What is the energy gap of BaGa₂SiS₆? It is around 3.75 eV. Another example is Tl₄SiSe₄, with an energy gap of about 1.7 eV. Take the energy gap of chromium disilicide (CrSi₂) to be about 0.35 eV. Ag₂PbSiS₄ has a 1.87 eV energy gap. For CsYSiS₄, the energy gap is about 3.8 eV. SrSi₆N₈ is a wide-gap material whose energy gap is approximately 3.6 eV.